Band gap
- NiTi: 0 eV
- Ni4Mo: 0 eV
- NiAl2O4: 3.34 eV
- ZrNi2Ga: 0 eV
- LuNi4P2: 0 eV
- CeNi2: 0 eV